formula & method & unit cell \\
\hline
Ba13Dy8Zn4Pt4O37 (I4/m) & experiment & a = 18.659 Å, c = 5.734 Å, 15.12 Å³ per atom \\